Table 6. Band gap of some solids
Material	E_g (eV)
Ca	0
Ca5In2Sb6	0.64
Ca2CdTeO6	3.9
CaCsFe4As4	0
CaGe3	0
Ca5Al2Sb6	0.5